Laboratory data

As measured, NaNiO2 (C2/m, powder, monoclinic Jahn-Teller distorted layered, 290 K) is found to have a bulk modulus of 119.6 GPa. As measured, NbSi2 (P6222) is found to have a bulk modulus of 191.5 GPa. As measured, FeSe2 (Pnnm, marcasite-type orthorhombic, 300 K) is found to have a bulk modulus of 121.6 GPa. As measured, NaFeAs (P4/nmm, powder) is found to have a bulk modulus of 52.3 GPa. As measured, BN (P63/mmc, powder, hexagonal layered, AA' stacking, 300 K) is found to have a bulk modulus of 27.4 GPa. Ba4Ru3O10 (Cmce) was studied experimentally, and its bulk modulus equals 113.3 GPa. Eu(CoAs)2 (I4/mmm, powder) was studied experimentally, and its bulk modulus equals 48 GPa. CaMnO3 (Pnma, powder, orthorhombic perovskite) was studied experimentally, and its bulk modulus equals 154.4 GPa. Nd2Sn2O7 (Fd-3m, powder) was studied experimentally, and its bulk modulus equals 199.2 GPa. As measured, UAs (Fm-3m) is found to have a bulk modulus of 98 GPa. FePO4 (P3121, powder) was studied experimentally, and its bulk modulus equals 24.2 GPa. As measured, Eu (Im-3m, give or take 0.6, at room temperature, by x-ray diffraction under pressure, on a polycrystal) is found to have a bulk modulus of 10.9 GPa.